Laboratory data

When Fe4P3H4NO12 (Pnnm, 294 K) is measured, the unit cell is a = 9.8 Å, b = 16.622 Å, c = 6.301 Å, 10.69 Å³ per atom.
When Ba2CaB2O6 (C2/m) is measured, the unit cell is 13.76 Å³ per atom.
When Ca2Al2FeSi3O12(OH) (P21/m, powder, monoclinic epidote (P21/m), 300 K) is measured, the unit cell is a = 8.89 Å, b = 5.641 Å, c = 10.164 Å.
When ZnCrF6 (R-3c) is measured, the unit cell is a = 5.026 Å, c = 13.337 Å.